Band gap
- Gd₂Cl₃: 0.85 eV
- KCl: 8.5 eV
- Ag₅P(S₂Cl)₂: 2.71 eV
- Sr₃Fe₂Cl₂O₅: 2.2 eV
- Rb₂TeCl₆: 2.38 eV
- Pb₂Pd(SeO₃)₂Cl₂: 1.96 eV
- Cs₂SnI₂Cl₂: 2.62 eV
- Bi₁₂O₁₅Cl₆: 2.54 eV
- RbGeCl₃: 3.9 eV
- Cs₂NaVCl₆: 2.64 eV